Some typical values of the gap are 9.4 eV for lithium chloride (LiCl) and 4.17 eV for CsAgCl2.